For AgF2, E_g = 2.2 eV.

InF3's bandgap is 8.2 eV.

Another example is AlF3, with a bandgap of 11.0 eV.

RbPbCO3F is a wide-gap material whose bandgap is 4.1 eV.

Ba2InO3F is a wide-gap material with a bandgap of approximately 4.28 eV.

LiLuF4 possesses a bandgap of approximately 11.0 eV.

The bandgap of Lu2EuSe4 is about 1.7 eV.

EuPd2Sb2 has a bandgap of 0 eV. It is a metal.

Eu(ZnAs)2's bandgap is 1.12 eV.

Take the bandgap of EuV2BiO8 to be 2.64 eV.